{"formula": "MnAs (Pnma): Latent heat released on cooling (307-303 K, zero field) as paramagnetic MnP-type Pnma MnAs turns into ferromagnetic NiAs-type P63/mmc MnAs; positive means the Pnma phase is higher in enthalpy", "source": "measured", "value [J/g]": 9.58}
{"formula": "MnAs (Pnma): Latent heat absorbed on heating (313-318 K, zero field) as ferromagnetic NiAs-type P63/mmc MnAs turns into paramagnetic MnP-type Pnma MnAs; positive means the Pnma phase is higher in enthalpy", "source": "measured", "value [J/g]": 7.13}
{"formula": "In (I4/mmm, polycrystal): Enthalpy of fusion (heat absorbed on melting, positive, per gram of alloy) of the In-rich tetragonal solid solution with 5 wt% Sn (4.8 at.% Sn); an absolute value, not a change from pure In and not a mixing enthalpy", "source": "measured", "value [J/g]": 27.3}